Reported measurements

compound & method & unit cell \\
\hline
Zn(IO3)2 (P21) & experiment & a = 10.931 Å, b = 5.126 Å, c = 10.929 Å \\
GdCuSeO (P4/nmm) & experiment & a = 3.927 Å \\
BH2C3IN2F2 (C2/c, 295 K) & experiment & 15.42 Å³ per atom \\
Cs2KYF6 (Fm-3m, 293 K) & experiment & a = 9.455 Å \\